## SrCu2(BO3)2 (I-42m, with spin-singlet dimers and a spin gap, at low temperatures, by magnetic susceptibility, on a single crystal)
Lab-measured results
magnetic order: none

## TbCoO3 (Pnma, powder, orthorhombic perovskite Pbnm, 0.25 K)
Lab-measured results
magnetic order: antiferromagnetic

## PtSbYb (F-43m, by magnetic susceptibility and specific heat, on a single crystal, at low temperature)
Lab-measured results
magnetic order: antiferromagnetic

## YbFeO3 (Pnma, of the Fe moments, in a G-type pattern, slightly canted, for Fe)
Lab-measured results
magnetic order: antiferromagnetic